Measured properties

[experimental] ZnCO3 (R-3c, powder): Mean linear compressibility of the hexagonal a axis, -(Δa/a0)/ΔP, under hydrostatic pressure from 0 to about 8 GPa at room temperature; positive means that a shortens (first of two runs): value = 1.6 1e-3 1/GPa
[experimental] ZnCO3 (R-3c, powder): Mean linear compressibility of the hexagonal c axis, -(Δc/c0)/ΔP, under hydrostatic pressure from 0 to about 8 GPa at room temperature; positive means that c shortens (second of two runs): value = 4.06 1e-3 1/GPa
[experimental] V2Zn3O8 (Cmce, powder, Cmce setting, 295 K): Linear compressibility of the b axis (11.44 Å, Cmce setting) of Zn3V2O8 under hydrostatic pressure, not biaxial strain: fractional shortening per GPa, positive meaning contraction, from room-temperature data up to 15 GPa: value = 1.9 1e-3 1/GPa
[experimental] Ga2HgS4 (I-4, powder): Linear compressibility of the c axis of HgGa2S4 under hydrostatic pressure, -(1/c)(dc/dP) at zero pressure and room temperature, from data below 10 GPa (positive: the axis shortens under pressure): value = 5.3 1e-3 1/GPa
[experimental] Al2SiO5 (P-1): Linear compressibility of the mean Al-O bond length in kyanite's Al1 octahedron, 0 to 4.56 GPa (positive means shortening under pressure): value = 1.39 1e-3 1/GPa
[experimental] LiIO3 (P63, 295 K): Slope of the axial ratio c/a of hexagonal α-LiIO3 with pressure, d(c/a)/dP, at room temperature up to 23.0 GPa; negative means c/a falls under compression (c shrinks faster than a): value = -6.187 1e-3 1/GPa